According to lab measurements, LiGaSi2O6 (P21/c, 250 K) has a unit cell of 10.08 Å³ per atom.

According to lab measurements, Lu3Rh2In4 (P-6, powder) has a unit cell of a = 7.799 Å, c = 3.633 Å.

In the laboratory, Cu2S (P43212) shows a unit cell of a = 3.996 Å, c = 11.287 Å, 15.02 Å³ per atom.

In the laboratory, Fe2SiO4 (Pnma, powder, 300 K) shows a unit cell of c = 4.821 Å.

According to lab measurements, C2H8MgN2O4S2 (P21/c, powder) has a unit cell of a = 7.872 Å, c = 7.495 Å.

In the laboratory, C10H3Br2Cl2IN2 (P1, 110 K) shows a unit cell of a = 6.89 Å, b = 9.064 Å, c = 11.774 Å.

According to lab measurements, Cd2Os2O7 (Fd-3m, pyrochlore, 180 K) has a unit cell of a = 10.16 Å.

In the laboratory, Ga1.021TiV3S8 (F-43m) shows a unit cell of a = 9.722 Å.

In the laboratory, C3N6O8 (P21/c, 298 K) shows a unit cell of 12.14 Å³ per atom.

In the laboratory, C4H9O2NBr2 (P212121, 153 K) shows a unit cell of a = 5.253 Å, b = 11.825 Å, c = 13.896 Å, 11.99 Å³ per atom.

In the laboratory, TaP2 (C2/m) shows a unit cell of a = 8.869 Å, b = 3.269 Å, c = 7.499 Å.

In the laboratory, Dy9.92IrCd3.08 (P63/mmc) shows a unit cell of a = 9.553 Å.